[measured] Al2CdS4 (Fd-3m): Mixing limit of the spinel phase: largest Cd fraction x at which vapour-grown Zn1-xCdxAl2S4 crystals are cubic spinel (spinel for x = 0 to 0.2, miscibility gap from 0.2 to 0.8, defect chalcopyrite rather than spinel for x = 0.8 to 1): value = 0.2 Cd fraction x